ScV0.2P0.8O4
Band gap: 4.18 eV

SrBiClO2
Band gap: 3.5 eV

Gd2Sn2O7
Band gap: 4.9 eV

Ga(IO3)3
Band gap: 3.94 eV

Gd2Ti2O7
Band gap: 3.5 eV

Zr4Pd2O
Band gap: 0 eV